- MgCu2O3 (Pmmn): Approximate Li content that is enough to turn the almost collinear antiferromagnetic order of MgCu2O3 (Neel temperature 95 K undoped) into one with the two Cu spin sublattices strongly canted to each other; Li replaces Cu and Mg equally, as Mg(1-x/2)Li(x)Cu(2-x/2)O3: value (lab-measured) 2 mol% Li